Band gap
- CaNi2As2: 0 eV
- Pb2As2S5: 1.64 eV
- LaOs4As12: 0 eV
- Ga0.917In0.083As0.079Sb0.921: 0.62 eV